Table 2. Energy gap of some solids
Material	$E_g$ (eV)
PdCrO2	0
CePd2Al	0